The conduction band of Pb0.4Ca0.3Sr0.3MoO4 lies 3.4 eV above its valence band.

Take the band gap of calcium lanthanum sulfide to be 2.7 eV.